Laboratory data

[measured] CaF2 (Fm-3m, 300 K): Photon energy of the maximum of the infrared absorption band that Cr doping adds inside the gap of CaF2, assigned by the authors to the 5T2g to 5Eg crystal-field (d-d) transition of Cr2+ (300 K, 0.3 to 2 mol% Cr in the melt); not a band gap: value = 1.09 eV
[measured] GaN (P63mc, film): Photon energy of the zero-phonon line of the blue luminescence from electrons recombining with holes on dilute Cd acceptors (Ga site) in wurtzite GaN, at low temperature: value = 2.95 eV
[measured] Sr4Cl6O (P63mc): Photon energy of the A-band (6s2 1S0 to 6s6p 3P1) excitation of Pb2+ dopant ions in Sr4OCl6; an absolute transition energy, not a shift; Pb amount not stated: value = 4.07 eV
[measured] LiGa (Fd-3m): Activation energy for Li+ hopping through a Li vacancy bound to a Li-on-Ga antisite (migration barrier of the trapped vacancy, against 0.13 eV for the free one) in β-LiGa with 50.0 at.% Li: value = 0.064 eV
[measured] LaAlO3 (R-3c): Lower end of the sub-gap optical absorption band (3.5 to 4.1 eV) attributed to oxygen deficiency in LaAlO3; the band is suppressed when the crystal is oxidised: value = 3.5 eV
[measured] YbAl3 (Pm-3m, 80 K): Surface core-level shift of the Yb 4f (4f13 final state) doublet: binding energy at surface Yb atoms minus that at bulk Yb atoms, on a cleaved face of unstated orientation (positive means more strongly bound at the surface): value = 0.819 eV
[measured] SiO2 (P3221, 77 K): Peak photon energy of the optical absorption band attributed to the E1' centre (singly positive oxygen vacancy) in alpha-quartz at 77 K; a transition energy of the defect and not a shift of the band gap: value = 6.08 eV
[measured] P (Cmce, film, 20 nm, 295 K): Band gap (room-temperature photoluminescence peak) of a 20 nm black phosphorus flake under in-plane biaxial compression of 0.66% (strain quoted along zigzag), down from 0.35 eV at zero strain: value = 0.22 eV